compound & method & unit cell \\
\hline
Fe2SiO4 (Fd-3m, powder, gamma (spinel), 298 K) & experiment & a = 8.23 Å \\
Nb0.86CoSb (F-43m) & experiment & a = 5.9 Å \\
Er2CdS4 (Fd-3m, powder) & experiment & a = 11.12 Å \\
CoH9C4NO6 (Pnma, 100 K) & experiment & a = 8.25 Å, b = 11.63 Å, c = 8.14 Å, 9.3 Å³ per atom \\
AsF5 (P63/mmc) & experiment & a = 5.77 Å, c = 6.41 Å, 15.4 Å³ per atom \\
Ba5Co5O14 (P-3m1) & experiment & a = 5.65 Å, c = 11.92 Å \\
EuYb2O4 (Pnma, powder) & experiment & a = 9.97 Å \\
TiTe3O8 (Ia-3) & experiment & a = 10.96 Å, 13.7 Å³ per atom \\
C2H6Zn (P42/mnm, 200 K) & experiment & a = 6.85 Å, c = 4.18 Å \\
CoO (Fm-3m, film) & experiment & a = 4.25 Å \\
Fe0.5Mn0.5Si (P213) & experiment & a = 4.52 Å \\
Be3Fe4Si3SO12 (P-43n) & experiment & a = 8.2 Å, 12.0 Å³ per atom \\
C16H13F6N5O (P1, 100 K) & experiment & 9.7 Å³ per atom \\
Yb4As2O (I4/mmm) & experiment & a = 4.56 Å, c = 15.44 Å \\
PH3O4 (P212121, 295 K) & experiment & a = 4.63 Å, b = 8.52 Å, c = 14.43 Å, 8.9 Å³ per atom \\
C4HN5 (P21/c, 200 K) & experiment & 12.7 Å³ per atom \\
Ca0.6Sr0.4TiGeO5 (P21/c, 298 K) & experiment & c = 7.18 Å \\
LiHoF4 (I41/a, nanostructure) & experiment & a = 5.15 Å, c = 10.75 Å \\
SiO2 (C2/c) & experiment & 12.7 Å³ per atom \\
MnSbSe2Br (Pnma) & experiment & a = 10.01 Å, b = 3.97 Å, c = 12.87 Å, 25.6 Å³ per atom \\
Sr2CuO2Br2 (I4/mmm) & experiment & a = 3.99 Å, c = 17.14 Å \\
Cs2NbAgS4 (Fddd) & experiment & a = 5.95 Å, b = 14.09 Å, c = 24.61 Å, 32.2 Å³ per atom \\
Ca2Al2O5 (Ima2, powder) & experiment & c = 5.23 Å \\
VPt (P4/mmm) & experiment & a = 2.69 Å, c = 3.88 Å, 14.1 Å³ per atom \\
Ba2ZrS4 (I4/mmm, powder) & experiment & c = 16.02 Å \\
Sr3B6H2O13 (P-1, 298 K) & experiment & 10.4 Å³ per atom \\
UZn4P2H6O15 (Pbcn, 293 K) & experiment & a = 8.88 Å, b = 6.61 Å, c = 19.57 Å, 10.3 Å³ per atom \\
C2H12N12O4 (C2/c, 173 K) & experiment & a = 20.62 Å, b = 4.31 Å, c = 15.05 Å \\
Li2NiO2 (P-3m1, powder) & experiment & a = 3.1 Å, c = 5.07 Å \\
Rb14ZnGe16 (Pmn21, 150 K) & experiment & a = 20.87 Å, b = 7.21 Å, c = 14.44 Å, 35.1 Å³ per atom \\
C2HSe (C2/c, 295 K) & experiment & 16.0 Å³ per atom \\
MgF2 (P42/mnm) & experiment & a = 4.62 Å, c = 3.02 Å, 10.7 Å³ per atom \\